| Compound | Band gap (eV) |
|---|---|
| PbSnF4 | 3.5 |
| Cu3Sn | 0 |
| BaSn3 | 0 |
| Li2SnS3 | 2.38 |
| Zr3Sn | 0 |
| Tl4SnSe4 | 1.5 |
| Pd2SnTm | 0 |
| LiLa3SnS7 | 2.4 |
| Cs2SnCl5.77Br0.23 | 4.63 |
| Sr2SnS5 | 2.38 |